Band gap
- Pd0.5Co0.5: 0 eV
- CaPd2Ge2: 0 eV
- BaPd(SeO3)2: 2.15 eV
- Pd5Te: 0 eV